KHgAs has a band gap of 0.14 eV.

Na2KSb is a semiconductor. Its band gap is 1.0 eV.